Laboratory data

Measurements on ErAs (Fm-3m, film, 150 nm, 300 K) yield a resistivity of 61.41 μΩ cm.
Measurements on CePd2Si2 (I4/mmm, 293 K) yield a resistivity of 45 μΩ cm.